Band gap
- LaMg: 0 eV
- Li0.02Mg0.99Zr0.99N2: 2.0 eV
- Zn0.95Mg0.05O: 3.26 eV
- Cu₂MgSiS₄: 3.2 eV